The band gap is 1.7 eV for YVO3, 2.88 eV for Y3GaS6, 0 eV for YFe2SiC, 0 eV for diyttrium tricarbide, 0 eV for La0.75Y0.25, 0 eV for yttrium nickel borocarbide (YNi2B2C), 2.35 eV for BiSbYO4Cl, 5.49 eV for Y3GaO6, 1.21 eV for YMn2O5 and 1.5 eV for yttrium mononitride.